| composition | value [pm], measured |
|---|---|
| Ca(FeAs)2 (I4/mmm): Interlayer As-As distance in unsubstituted CaFe2As2, the x = 0 end of the Ca(Fe1-xNix)2As2 series, along which it shortens continuously as Ni replaces Fe | 313 |